[measured] PdSe2 (Pbca, powder): Linear compressibility along the in-plane b axis, -(1/b) db/dP, fitted between 0 and 3.94 GPa of hydrostatic pressure (positive means contraction; uncertainty 0.13 per TPa): value = 0.85 1/TPa
[measured] C2H10N2O5 (P21212): Linear compressibility along the b axis of ammonium oxalate monohydrate, K_b = -(1/b) db/dp, in its negative-compressibility regime above about 5.1 GPa of hydrostatic pressure (negative means that b lengthens as pressure rises): value = -2.3 1/TPa
[measured] Cs4PbCl6 (R-3c): Linear compressibility along the hexagonal c axis, -(1/c)(dc/dP), under hydrostatic pressure in the R-3c phase (data from ambient pressure to about 3.4 GPa); positive means c shrinks with pressure: value = 15.4 1/TPa
[measured] AgC4N3 (Ima2, powder): Linear compressibility along a (in the layers; Ima2, a about 8.0 A), -dln(a)/dp, under hydrostatic pressure from 0 to 0.615 GPa; negative means that a lengthens as pressure rises (uncertainty 0.6): value = -3.5 1/TPa
[measured] Li2CO3 (C2/c, powder): Linear compressibility along the a axis under hydrostatic pressure (not biaxial strain), over a 7 GPa range; the negative sign means that the crystal lengthens along a as pressure rises: value = -3.18 1/TPa
[measured] Si (Fd-3m, 295 K): piezoresistance coefficient π11 (relative change of the resistivity along [100] per unit of tensile stress along [100]; positive means that it rises) of n-type silicon with 9.4e17 donors per cm3, at room temperature: value = -880 1/TPa